Energy gap
- BiOBr0.125I0.875: 1.75 eV
- La4Bi3: 0 eV